Table 3. Forbidden gap of some solids
Material	Eg (eV)
Ba3GeS5	3.0
Mn2As4H32S16N8	2.31
CsSbS6	2.25
TlBiP2S6	1.81
ZrS2	1.68
SbI3(S8)3	2.52